Consider TaIrSn, which has an energy gap of 2.4 eV.

KSnSb has an energy gap of about 0.54 eV.

The energy gap of La2Sn2O7 is 4.5 eV.

Consider Pb0.93Sn0.07Te, which has an energy gap of 0.16 eV.

Going from SnS1.6Se0.4 to Cs2CdSn3Se8, the energy gap rises from 1.9 eV to 2.16 eV.

HgEuSnS4 exhibits an energy gap of about 2.14 eV.

It takes about 4.6 eV to lift an electron across the energy gap of Sr2SnO4.

CoSn3 is metallic, so its energy gap is 0 eV.

With an energy gap of about 0.5 eV, CuCrSnSe4 is a semiconductor.